The valence and conduction bands of LaMg0.6667Ta0.3333O3 are separated by 4.6 eV. Another example is Zn0.4Mg0.6WO4, with a band gap of around 4.76 eV. The conduction band of magnesium heptaboride (MgB7) lies around 1.9 eV above its valence band. Dimagnesium nickel tetrahydride (Mg2NiH4) is a semiconductor. Its band gap is 1.68 eV.